Table 1. Bandgap of some solids
Material	Eg (eV)
Co2Ge	0
Na2GeSe3	2.6
Li2CdGeS4	3.15
Ge38Sb8I8	1.16
K3GeS3(OH)(H2O)	3.7
LaGe2	0